SrNb2O6
Band gap: 4.18 eV

SrHgSnS4
Band gap: 2.72 eV

Ba0.42Sr0.58Si2
Band gap: 1.17 eV

SrGe3
Band gap: 0 eV